Laboratory data

NaAl(SiO3)2 (C2/c) | experimental | elastic constant C55 65 GPa
TiSi2 (Fddd) | experimental | elastic constant C55 112.5 GPa
As2S3 (P21/c) | experimental | elastic constant C55 24 GPa
Ca0.96Na0.02Mg0.93Fe0.03Cr0.02Si2O6 (C2/c, 298 K) | experimental | elastic constant C55 68.2 GPa
BeAl2O4 (Pnma) | experimental | elastic constant C55 151.8 GPa